Some typical values of the forbidden gap are 0 eV for LuGa5Co, 3.4 eV for Li0.6Ag0.4GaS2, 4.79 eV for Al0.2Ga1.8O3, 3.1 eV for Ga4SnS7, 6.6 eV for YGG and 3.54 eV for LiBa2GaS4.